Experimental results

FeGeO3 (C2/c, powder) | experimental | unit cell a = 9.79 Å, b = 9.13 Å, c = 5.19 Å
LiAlSi4O10 (P2/c) | experimental | unit cell 13.4 Å³ per atom
Y0.95Sc0.05PO4 (I41/amd, 295 K) | experimental | unit cell a = 6.87 Å, c = 6.01 Å
FeTe (P4/nmm, powder, 300 K) | experimental | unit cell a = 3.82 Å, c = 6.29 Å